Values from experiment

compound	value (measured) [V vs Na+/Na]
Na2IrO3 (C2/m, powder): Potential against Na metal at which Na is removed from Na2IrO3 on the first charge; positive means removal costs energy (eV per Na moved to Na metal). It is the plateau from Na2IrO3 to NaIrO3, which starts as a Na-deficient solid solution and then becomes two-phase with a change of layer stacking, so it is not an isolated-vacancy value	2.7